| Crystal | Bandgap (eV) |
|---|---|
| Cs2Ag2SnS4 | 2.72 |
| Ag2GeTe3 | 0.25 |
| Ag5IO6 | 1.4 |
| AgScO2 | 3.8 |
| Ba3In2Ag2Se2O5 | 1.44 |
| YbAgGe | 0 |